The energy gap is 0.34 eV for Ru₂Ge₃ (high-temperature), 1.57 eV for Ag₂BaGeSe₄, 1.54 eV for Cu2.06Zn1.02Ge0.57Si0.41Se4, 0 eV for Ca₃Ir₄Ge₄, 0 eV for CuGe₂Hf and 0 eV for LaRhGe₃.